AgAs2La
Band gap: 0 eV

OsAsS
Band gap: 1.3 eV

As2Se3
Band gap: 2.1 eV

ZnSnAs2
Band gap: 0.7 eV